Take the bandgap of Bi₂W₂O₉ to be about 3.0 eV. Another example is BiCuSO, with a bandgap of about 1.07 eV. Diiron trioxide has a bandgap of around 2.2 eV. Another example is NaYbO₂, with a bandgap of about 4.5 eV. How wide is the bandgap in NaLa(WO₄)₂? It's 4.07 eV. Ti0.95Sb0.05O2 has a bandgap of 3.1 eV. For LiNb0.25Ta0.75O3, the bandgap is 4.18 eV. The bandgap in silver metagermanate amounts to 1.8 eV. Chromium(III) tantalate is a semiconductor whose bandgap is about 2.82 eV. Strontium orthostannate (Sr₂SnO₄) is a wide-gap material. Its bandgap is approximately 4.6 eV.